What is the band gap of Cs2TiAg2S4? It is 2.44 eV.

The accepted value for the band gap of SnS0.8Se1.2 is 1.53 eV.